For Na6ZnSe4, Eg = 3.0 eV. Na2In2SiS6 is known to have an energy gap of approximately 3.27 eV. What is the energy gap of Na2ZnSe2? It is about 2.9 eV. Consider NaYbSe2, which has an energy gap of around 1.9 eV.